| Crystal | Eg (eV) |
|---|---|
| NdInO3 | 4.13 |
| InI3 (P21/c) | 2.71 |